For Mg(ScS2)2, $E_g$ = 3.0 eV.

ZnSc2Se4 has a 1.35 eV band gap.